Some typical values of the band gap are 2.0 eV for osmium(IV) sulfide, 1.95 eV for SnS1.76Se0.24, 3.3 eV for Zn3(PS4)2, 4.2 eV for cadmium aluminum sulfide (CdAl2S4), 3.51 eV for Li2Ga2GeS6 and 2.75 eV for Cd4SiS6.